Measured properties

| compound | unit cell, experimental |
|---|---|
| CeNdI4 (C2/c) | 38.35 Å³ per atom |
| Cu6SnWS7.75Se0.25 (F-43m) | a = 10.856 Å |
| SrAgF4 (I4/mcm, powder) | a = 5.73 Å |
| C9H8ClNO3 (P-1, 120 K) | 10.76 Å³ per atom |
| K2Ge2Se5 (P21/m) | 32.08 Å³ per atom |
| La4Se3O4 (Amm2, 298 K) | a = 8.579 Å, b = 4.094 Å, c = 13.165 Å, 21.02 Å³ per atom |
| V9O17 (P-1) | a = 5.422 Å, b = 7.014 Å, c = 14.525 Å |
| Bi0.99Pb0.02Te (P-3m1) | a = 4.422 Å, c = 24.05 Å |
| Ca2LiAlSi2 (Pnma, TiNiSi type, orthorhombic, Pnma setting, 200 K) | a = 7.291 Å, b = 4.341 Å, c = 7.951 Å |
| Li0.8Fe0.2OHFeSe (P4/nmm, powder, tetragonal, alternating anti-PbO-type layers, 295 K) | a = 3.786 Å, c = 9.288 Å |
| Ba2MnS3 (Pnma, 25 K) | a = 8.824 Å, b = 4.341 Å, c = 17.136 Å, 27.35 Å³ per atom |
| Sr19In8N7 (Fm-3m, powder) | a = 15.61 Å |
| Fe2O3 (R-3c, powder, alpha, rhombohedral (corundum type), hexagonal setting, 300 K) | a = 5.032 Å, c = 13.729 Å |
| ErGeAu (P63mc, 295 K) | a = 4.4 Å, c = 7.202 Å |
| ZrSiS (P4/nmm, powder, tetragonal layered) | a = 3.544 Å, c = 8.055 Å |
| Zr0.101Pt0.899 (Fm-3m) | a = 3.951 Å |
| C7H10BrNO4S (P-1, 298 K) | 10.61 Å³ per atom |
| LaPb3 (Pm-3m) | a = 4.903 Å, 29.47 Å³ per atom |
| Ho2Cr2C3 (C2/m, powder, 1.6 K) | a = 10.483 Å, b = 3.354 Å, c = 5.541 Å |
| Li8Be5B6O18 (P-1, 293 K) | 8.52 Å³ per atom |
| K2SbAu (Cmcm) | a = 10.45 Å |
| BaLi2Si (Pmmn) | c = 6.265 Å |
| RbGa3 (I-4m2) | c = 15 Å |
| PtPb (P63/mmc) | a = 4.26 Å, c = 5.47 Å, 21.49 Å³ per atom |